composition	elastic constant C33 (experimental) [GPa]
CsNiCl3 (P63/mmc, 295 K)	62.5